Laboratory data

formula	unit cell (measured)
LiPH4NO3F (P21/c)	9.00 Å³ per atom
As2Se3 (P21/c)	25.62 Å³ per atom
H10WC2S4N2 (P212121, 293 K)	a = 8.64 Å, b = 9.323 Å, c = 11.828 Å, 12.54 Å³ per atom
Co2.8Al0.2O4 (Fd-3m)	a = 8.086 Å
SnAu (P63/mmc)	a = 4.323 Å, c = 5.523 Å, 22.35 Å³ per atom
NaSbS2 (P-1)	23.95 Å³ per atom
Mg0.865Ca0.135S (Fm-3m)	a = 5.262 Å
Na7Fe3O8 (P-1)	13.89 Å³ per atom
C12H14BiBr5N2 (P21, 293 K)	14.14 Å³ per atom
Cs2O (R-3m)	a = 4.256 Å, c = 18.99 Å, 33.10 Å³ per atom
K6U2Mo4O21 (P-1)	18.02 Å³ per atom
Ca3GeO (Imma, powder)	a = 6.69 Å, b = 9.45 Å, c = 6.69 Å
V3Sn (Pm-3n)	a = 4.96 Å
C8H24Br3N4O4Pd (C2, 323 K)	9.55 Å³ per atom
LiNi0.8Co0.15Al0.05O2 (R-3m, powder, layered alpha-NaFeO2 type, hexagonal setting)	a = 2.865 Å, c = 14.184 Å
SrTmCuS3 (Cmcm, powder, 295 K)	a = 3.921 Å, b = 12.952 Å, c = 10.069 Å